Cu2CdGeS3.2Se0.8
Bandgap: 1.88 eV

AgAlSnSe₄
Bandgap: 1.85 eV

Sr₂GaO₃CuSe
Bandgap: 1.86 eV

Ba₃Ta₂Se₉
Bandgap: 1.6 eV